For Nb3Ga, the band gap is zero.

Eg(GaF3) = 9.8 eV.

GaSe0.7Te0.3 is a semiconductor. Its band gap is about 1.79 eV.

Cs2Ga2Se5 possesses a band gap of around 2.08 eV.

SrGa2S4 exhibits a band gap of about 4.4 eV.

BaGa2SiSe6 is characterized by a band gap of 2.88 eV.